Table 3. Bandgap of some solids
Material	$E_g$ (eV)
LiLu(MoO₄)₂	3.58
K₃Li₂Nb₅O₁₅	3.2
Li₂CdGeSe₄	2.5
Li₂WO₄	4.1
Li₃AlN₂	4.4
LiMn₂O₄	1.2
LiGaS₂	4.15
Li₅GaSe₄	3.2
LiAlB₁₄	1.82
LiTaO₃	4.7